ZrAl₃ has no band gap: it is a metal. For RhZr₂, the band gap is zero. GaZr₂ is a metal (E_g = 0 eV). BaZrO₃ exhibits a band gap of 5.3 eV. Ba₂ZrTiO₆ possesses a band gap of about 3.3 eV. What is the band gap of Fe0.17ZrSe2? It is 0.43 eV. It takes about 1.1 eV to lift an electron across the band gap of ZrSe₃. Another example is NaZrCuSe₃, with a band gap of about 1.0 eV. What is the band gap of Zr₂Si? It has none, as it is a metal. For BaZrN₂, the band gap is about 1.97 eV.